The conduction band of Ni3V2O8 lies 2.29 eV above its valence band.

For CeNi5, the bandgap is zero.

For TmNi2B2C, the bandgap is zero.

YNi5 is metallic, so its bandgap is 0 eV.

NiSi is a metal (Eg = 0 eV).

For Ni, the bandgap is zero.